What is the band gap of neptunium (Np)? It has none, as it is a metal. NpRh₃ has no band gap: it is a metal. It takes 2.97 eV to lift an electron across the band gap of nickel tungsten oxide (NiWO₄). Ni(CN)₂ is known to have a band gap of 2.0 eV.